Mo2C (Pbcn) | measured | Poisson's ratio 0.264
NbC (Fm-3m) | measured | Poisson's ratio 0.22
Th (Fm-3m, polycrystal, 295 K) | measured | Poisson's ratio 0.27
Ho (P63/mmc) | measured | Poisson's ratio 0.234